Some typical values of the band gap are 3.7 eV for InOOH, 1.1 eV for AgIn5Se8, 0.48 eV for tetraindium tritelluride (In4Te3) and 0 eV for indium.